SnS0.34Se1.66
Band gap: 1.41 eV

Lu2EuSe4
Band gap: 1.7 eV

Zn4B6O12Se
Band gap: 4.42 eV

Na6ZnSe4
Band gap: 3.0 eV